Band-gap energy
- Cs₂InAgBr₆: 2.36 eV
- InN: 0.7 eV
- CsInTe₂: 2.16 eV
- TlInTe₂: 0.86 eV
- InPd: 0 eV
- InP: 1.35 eV